{"formula": "NpSe (Fm-3m)", "source": "experimental", "bulk modulus [GPa]": 60}
{"formula": "BaFe2As2 (I4/mmm, powder, tetragonal ThCr2Si2-type, 300 K)", "source": "experimental", "bulk modulus [GPa]": 66}
{"formula": "SrN2 (I4/mmm, powder, 298 K)", "source": "experimental", "bulk modulus [GPa]": 78}
{"formula": "CaFe4Sb12 (Im-3, powder, filled skutterudite, 300 K)", "source": "experimental", "bulk modulus [GPa]": 87}
{"formula": "LiF (Fm-3m, 298 K)", "source": "experimental", "bulk modulus [GPa]": 70}
{"formula": "B12P2 (R-3m, powder, rhombohedral, alpha-boron related, 300 K)", "source": "experimental", "bulk modulus [GPa]": 192}
{"formula": "ThO2 (Fm-3m, 298 K)", "source": "experimental", "bulk modulus [GPa]": 193}
{"formula": "Lu3Al5O12 (Ia-3d)", "source": "experimental", "bulk modulus [GPa]": 189}
{"formula": "PdCoO2 (R-3m, 3-layer polytype, powder)", "source": "experimental", "bulk modulus [GPa]": 224}
{"formula": "Ti2O3 (Pnma, powder)", "source": "experimental", "bulk modulus [GPa]": 296}
{"formula": "Na (Im-3m)", "source": "experimental", "bulk modulus [GPa]": 6.8}
{"formula": "MoN2 (R3m, powder, 300 K)", "source": "experimental", "bulk modulus [GPa]": 77}
{"formula": "BiI3 (R-3, powder, trigonal BiI3-type (hR24))", "source": "experimental", "bulk modulus [GPa]": 12}
{"formula": "Mo5SiB2 (I4/mcm)", "source": "experimental", "bulk modulus [GPa]": 277}
{"formula": "CuCrO2 (R-3m, 3-layer polytype, powder)", "source": "experimental", "bulk modulus [GPa]": 156}
{"formula": "FeH (P63/mmc)", "source": "experimental", "bulk modulus [GPa]": 121}
{"formula": "FeN2 (Pnnm, powder)", "source": "experimental", "bulk modulus [GPa]": 344}
{"formula": "V2Al20.2 (Fd-3m, doped, Mg3Ge2Al18-variant, cubic, 0 K)", "source": "experimental", "bulk modulus [GPa]": 88}
{"formula": "Al4Bi2O9 (Pbam, powder)", "source": "experimental", "bulk modulus [GPa]": 122}
{"formula": "HoH3 (P-3c1)", "source": "experimental", "bulk modulus [GPa]": 87}
{"formula": "Mg0.73Fe0.27O (Fm-3m)", "source": "experimental", "bulk modulus [GPa]": 158}
{"formula": "B6As (R-3m, powder, 300 K)", "source": "experimental", "bulk modulus [GPa]": 150}
{"formula": "ThGeO4 (I41/a, powder)", "source": "experimental", "bulk modulus [GPa]": 186}
{"formula": "C4H12Cl2PtS2 (P21/c, powder, 295 K)", "source": "experimental", "bulk modulus [GPa]": 8.1}